Laboratory data

## YNiSb (F-43m)
Experimental results
unit cell: a = 6.312 Å, 20.96 Å³ per atom

## C8HF6N2O3Os (P-421m, 295 K)
Experimental results
unit cell: a = 11.918 Å, c = 8.201 Å, 13.87 Å³ per atom

## La2MgRhO6 (P21/c, powder)
Experimental results
unit cell: a = 5.579 Å

## CdH14C10N4 (P3221, 150 K)
Experimental results
unit cell: a = 8.633 Å, c = 13.74 Å, 10.19 Å³ per atom

## NaSrFe2F7 (Fd-3m, 293 K)
Experimental results
unit cell: a = 10.632 Å

## CrSe (P63/mmc)
Experimental results
unit cell: a = 3.684 Å, c = 6.019 Å, 17.69 Å³ per atom

## CeAu2Ge2 (I4/mmm, powder, ThCr2Si2-type tetragonal, 300 K)
Experimental results
unit cell: a = 4.385 Å, c = 10.444 Å

## ZnPo (F-43m)
Experimental results
unit cell: a = 6.28 Å